$E_g$(PbBr₂) = 4.23 eV.

PbClF is known to have a forbidden gap of 5.2 eV.

CuLaPbS₃ has a 1.5 eV forbidden gap.

The forbidden gap of Zn₃Pb₃TeV₂O₁₄ is 3.68 eV.

What is the forbidden gap of Pb0.97Ge0.03Se? It is 0.25 eV.

Ca₂Pb's forbidden gap is approximately 0.46 eV.